Values from experiment

- TaCoB2 (Pnma): unit cell (experimental) a = 6.007 Å
- ZnCr2O4 (Fd-3m, cubic spinel, 300 K): unit cell (experimental) a = 8.332 Å
- TaTl2AgS4 (P21/c): unit cell (experimental) 25.83 Å³ per atom
- Co2P2O7 (C2/m, 298 K): unit cell (experimental) 11.36 Å³ per atom